ScNiSb has a wider band gap (0.38 eV) than FeNiSb₆ (0.16 eV).

What is the band gap of NiO? It is about 3.85 eV.

It takes 0.15 eV to lift an electron across the band gap of HoNi0.92Sb.

What is the band gap of ZrNiSn? It is approximately 0.46 eV.

The band gap of TiNi₂Sn is 0 eV, as it is metallic.

Yb₂Ni₁₂P₇ has no band gap: it is a metal.

La₂MnNiO₆ is a semiconductor. Its band gap is about 1.4 eV.

Consider NiS, which has a band gap of around 0.15 eV.

It takes around 1.5 eV to lift an electron across the band gap of NiGa₂S₄.